Forbidden gap
- chromium monoarsenide (CrAs): 0 eV
- FeAsSe: 0.6 eV
- KTiAsO5: 3.29 eV
- Th3As4: 0.43 eV
- K2Au4CdS4: 2.79 eV
- RbAu(IO3)4: 2.5 eV